Pr₂TeO₆ is a wide-gap material. Its bandgap is about 3.7 eV. What is the bandgap of Pm? It has none, as it is a metal. PdS exhibits a bandgap of 1.6 eV. For Pd₁₆S₇, the bandgap is zero. CaPd₂Ge₂ has no bandgap: it is a metal. The bandgap in PdSe amounts to 0.2 eV. YPdBi is a narrow-gap material. Its bandgap is about 0.1 eV. K₂PdBr₄'s bandgap is around 1.82 eV. The bandgap of UPdSn is 0 eV, as it is metallic. Pd₅P₂ has no bandgap: it is a metal.